The band gap in Lu2O3 amounts to 5.5 eV. The band gap in MgO amounts to 7.8 eV. RbPbCO3F is characterized by a band gap of 4.1 eV. The band gap is 6.39 eV in KZn2BO3Cl2, against 4.0 eV in Li2SnTeO6. The valence and conduction bands of NaAu(IO3)4 are separated by approximately 2.6 eV.